Sr2SnSe3F2's forbidden gap is 2.24 eV.

Li2Cd3(SeO3)4 is a wide-gap material whose forbidden gap is around 4.88 eV.

The forbidden gap of SnS1.74Se0.26 is 1.92 eV.

For RbAgSe4, the forbidden gap is 1.58 eV.

Take the forbidden gap of dibismuth triselenide (Bi2Se3) to be approximately 0.27 eV.

CuGa0.75In0.25Se2 is characterized by a forbidden gap of approximately 1.46 eV.